LaMg0.6667Ta0.3333O3
Bandgap: 4.6 eV

BaAlBO3F2
Bandgap: 7.52 eV